Bandgap
- Li2ZnSnS4: 2.87 eV
- ZnSiAs2: 1.7 eV
- SrZnSnSe4: 2.14 eV
- Cd0.908Zn0.092Te: 1.56 eV
- Zn2PN3: 3.7 eV
- ZnSnAs2: 0.7 eV
- Li0.5Zn0.5Ge1.5Ga0.5N3: 3.27 eV
- ZnSc2S2.8Se1.2: 1.83 eV
- Zn3P2: 1.5 eV
- ZnCaOS: 3.7 eV